By experiment, one obtains for GaAs (F-43m, give or take 29, from extrapolating the gap's dependence on temperature) a zero-point shift of the gap of -57 meV. By experiment, one obtains for GaN (P63mc, from extrapolating the gap's dependence on temperature) a zero-point shift of the gap of -180 meV. Measurements on C (Fd-3m, from the gap's change with isotopic mass) yield a zero-point shift of the gap of -338 meV.